K2SrTa2O7 ($E_g$ = 3.8 eV) is a wide-gap material. Ba2Sb2O2S3 is characterized by a band gap of approximately 2.78 eV. Sr2CoGe2S6O is a semiconductor with a band gap of around 2.77 eV. $E_g$(Bi12SnO20) = 2.86 eV.